Consider Y2GdSbO7, which has a band gap of approximately 2.44 eV.

How wide is the band gap in SrMnGe2O6? It's 3.39 eV.

E_g(VO2) = 0.65 eV.

With a band gap of 2.82 eV, Ca4Bi6O13 is a semiconductor.

Bi2Mo2O9 is characterized by a band gap of 3.1 eV.

The conduction band of Fe2O3 lies about 2.2 eV above its valence band.